Cs2UCl6 is a wide-gap material. Its band gap is approximately 3.17 eV. AgCl is known to have a band gap of about 3.2 eV. C18H10Cl2O2S2 possesses a band gap of 2.08 eV. The band gap is 4.75 eV in CsCdCl3, against 4.63 eV in Cs2SnCl5.77Br0.23. RbCl is characterized by a band gap of approximately 8.29 eV.